YbRh2Si2 is a metal (Eg = 0 eV).

YOF is known to have a band gap of 7.2 eV.

YMn2O5 is a semiconductor whose band gap is about 1.21 eV.

YFe2Ge2 has a band gap of 0 eV. It is a metal.

For Y5Ge3, the band gap is zero.

Y3Fe5O12 is a semiconductor whose band gap is 2.8 eV.